The forbidden gap is 0 eV for Cu9Al4, 1.47 eV for Cu2.03Zn1.04Ge0.66Si0.31Se4, 2.3 eV for Cu0.68Ga0.64Ge0.35S2, 2.15 eV for Cu3TiO4, 1.2 eV for InCuSeS and 1.24 eV for TaCuS3.